La3SnGa5O14
Bandgap: 4.6 eV

B2LaRh3
Bandgap: 0 eV

La4Re6O19
Bandgap: 0 eV

LaBr3
Bandgap: 5.3 eV

La2CaB10O19
Bandgap: 8.3 eV

La3LuSe6
Bandgap: 1.26 eV